The band gap of Pb0.67La0.22TiO3 is 3.26 eV. Pb3Th is a metal (E_g = 0 eV). The accepted value for the band gap of Ba2PbO4 is approximately 1.7 eV. Ag2PbGeS4 is known to have a band gap of around 1.68 eV. With a band gap of 4.88 eV, PbCl2 is a wide-gap material. With a band gap of 1.5 eV, Pb9Sb8S21 is a semiconductor. ScNb(PbO3)2 is a wide-gap material with a band gap of about 3.2 eV. The conduction band of Pb0.1Cd0.9I2 lies 2.96 eV above its valence band. Another example is PbClF, with a band gap of 5.2 eV. The valence and conduction bands of Pb2As2S5 are separated by 1.64 eV.